Bandgap
- K₂SbF₂Cl₃: 4.01 eV
- Zn₂NCl: 3.21 eV
- Ca₂BN₂Cl: 3.99 eV
- Ba1.724H2.447Cl: 3.1 eV
- CuBiSeCl₂: 1.33 eV
- Bi₃O₄Cl: 2.8 eV
- Nb₃Se₅Cl₇: 1.49 eV
- cesium sodium iron chloride: 2.07 eV
- InSb₂S₄Cl: 1.8 eV
- potassium tetrachloropalladate(II): 1.83 eV